Table 9. Band gap of some solids
Material	Eg (eV)
CoTeO4	2.42
CoTe2	0
Lu2CoGa8	0
EuCo2P2	0
SrCo2Al9	0
Co2MnGa	0